Laboratory data

| composition | unit cell, lab-measured |
|---|---|
| KMnC3N3 (P21/c, 293 K) | 16.4 Å³ per atom |
| Rb2NbCl6 (Fm-3m, powder, 300 K) | a = 10.07 Å |
| Fe4Pt (Im-3m) | a = 2.95 Å |
| NiH20S2N2O14 (P21/c) | 8.8 Å³ per atom |
| Hg2SO4 (P2/c, 295 K) | a = 6.28 Å, b = 4.43 Å, c = 8.36 Å |
| Na3P2H10CCl2O11 (P-1, 293 K) | 11.3 Å³ per atom |
| C10H5F3N4S (P-1, 293 K) | 11.5 Å³ per atom |
| HfCr2 (Fd-3m) | a = 7.14 Å |